For DyOBr, the energy gap is 5.41 eV. Ti(SnO2)2 has a 1.5 eV energy gap. Ag2Ta4O11 has a 3.9 eV energy gap. Sr2ZnGe2OS6 is a wide-gap material. Its energy gap is about 3.3 eV. LuRhO3 and Sr2MgWO6 have energy gaps of 2.2 and 3.6 eV, respectively.